composition	value (measured) [A]
GaSb (F-43m, film): Ga-Sb bond length with half of the Sb in GaSb replaced by As (single-phase GaAs0.5Sb0.5), contracted from 2.640 Å in pure GaSb	2.619